Reported measurements

According to lab measurements, CeAg2Ge2 (I4/mmm, by resistivity, heat capacity and susceptibility, on a single crystal) has a Néel temperature of 4.6 K.

According to lab measurements, ErSi (Cmcm, by neutron diffraction, on a powder) has a Néel temperature of 12 K.

In the laboratory, PrH2 (Fm-3m, by electrical resistivity) shows a Néel temperature of 3.4 K.

In the laboratory, TbIrGe2 (Immm, where only one of two Tb sites orders, from the magnetic susceptibility) shows a Néel temperature of 10 K.

According to lab measurements, CuDySb2 (P4/nmm, by neutron diffraction, on a powder) has a Néel temperature of 6.4 K.

According to lab measurements, ErGe2Pt (Immm, by neutron diffraction and magnetometry) has a Néel temperature of 2.8 K.

In the laboratory, TbCuSb2 (P4/nmm, by neutron diffraction and magnetometry) shows a Néel temperature of 9 K.

According to lab measurements, FeGe (P6/mmm, by neutron diffraction, on a single crystal) has a Néel temperature of 410 K.

In the laboratory, Be13Yb (Fm-3c, by neutron diffraction, on single crystals) shows a Néel temperature of 1.2 K.

In the laboratory, CeMnSbO (P4/nmm, of the Mn moments, by neutron diffraction, on a powder, for Mn) shows a Néel temperature of 240 K.

According to lab measurements, CuNd2Ge2O8 (Cm, by magnetic susceptibility, on a polycrystal) has a Néel temperature of 1.9 K.

According to lab measurements, DyMnO3 (Pnma, roughly, of the Mn moments, by heat capacity, on a single crystal, for Mn) has a Néel temperature of 39 K.

In the laboratory, LiMnO2 (Pmmn, by neutron diffraction, on a powder) shows a Néel temperature of 262 K.

In the laboratory, CuH4Cl2O2 (Pmna, by magnetic susceptibility, on a powder) shows a Néel temperature of 4.3 K.

In the laboratory, CeS (Fm-3m) shows a Néel temperature of 8.4 K.

In the laboratory, EuP2Rh2 (I4/mmm, on a polycrystal) shows a Néel temperature of 50 K.

According to lab measurements, SrV2(PO5)2 (Fdd2, by heat capacity, on a polycrystal) has a Néel temperature of 1.9 K.

According to lab measurements, Cu2Fe2Ge4O13 (P21/m, from susceptibility and heat capacity, on a single crystal) has a Néel temperature of 39 K.

According to lab measurements, FeF3 (Fd-3m, roughly, by neutron scattering and Mössbauer spectroscopy) has a Néel temperature of 20 K.

In the laboratory, NaMnF4 (P21/c, by neutron diffraction, on a powder) shows a Néel temperature of 13 K.

According to lab measurements, GdPdSn (Pnma, by magnetic susceptibility) has a Néel temperature of 14 K.

According to lab measurements, NaCu2O2 (Pnma, by magnetic susceptibility, on a single crystal) has a Néel temperature of 12 K.

In the laboratory, LiFePO4 (Pnma, from magnetic susceptibility and thermal expansion, on a single crystal) shows a Néel temperature of 50 K.

According to lab measurements, Fe2SiO4 (Fd-3m, from a heat capacity peak) has a Néel temperature of 12 K.